Some typical values of the gap are 1.68 eV for yttrium nickel manganite (Y2NiMnO6) and 0.86 eV for barium manganese arsenide (BaMn2As2).